Experimental results

- ZnCd(SeCN)4 (I-4): unit cell (measured) a = 11.342 Å
- SO4 (F-43m): unit cell (measured) a = 7.07 Å, 17.67 Å³ per atom
- Li (Im-3m, 293 K): unit cell (measured) a = 3.509 Å, 21.61 Å³ per atom
- PrTl3 (Pm-3m): unit cell (measured) a = 4.752 Å, 26.83 Å³ per atom
- EuGd2O4 (Pnma, powder): unit cell (measured) b = 3.477 Å
- CuH12C4NCl3 (P21/c, 173 K): unit cell (measured) 11.21 Å³ per atom
- HfSn2 (P6222, powder): unit cell (measured) a = 5.482 Å, c = 7.611 Å
- Na2FeNiF7 (Imm2): unit cell (measured) a = 7.245 Å, b = 10.32 Å, c = 7.458 Å, 12.67 Å³ per atom